CsHgBr3 is a semiconductor. Its energy gap is 3.0 eV. TiOBr (Eg = 1.65 eV) is a semiconductor.